| Crystal | Bandgap (eV) |
|---|---|
| SnS1.62Se0.38 | 1.79 |
| MnC2(SN)2 | 4.2 |
| Cs2CdGe3S8 | 3.38 |
| Ba2SnS3F2 | 3.21 |
| Mn0.5Cd0.5S | 2.24 |
| CuGa3S5 | 2.4 |